Some typical values of the band gap are 0 eV for YbCu₂Si₂, 2.19 eV for Rb₂TiCu₂S₄, 2.35 eV for Rb1.54Cu0.77Ti7.23O16 and 0.9 eV for Rb₄CuSb₂Cl₁₂.